Bi0.5Na0.5TiO3 is a wide-gap material whose forbidden gap is approximately 3.3 eV. Take the forbidden gap of Cs₂TiBr₆ to be 1.8 eV. Na₂La₂Ti₃O₁₀ is a wide-gap material with a forbidden gap of about 3.5 eV. Ti₃Bi has no forbidden gap: it is a metal. Ti₂Te₂P has a forbidden gap of 0 eV. It is a metal. What is the forbidden gap of Ti₄O₇? It is about 0.25 eV. CeTiGe is a metal, with no forbidden gap. Cs₂TiBr₂I₄ and TiO₂ (rutile) have forbidden gaps of 1.04 and 3.0 eV, respectively. $E_g$(La₂Ti₂O₇) = 3.8 eV.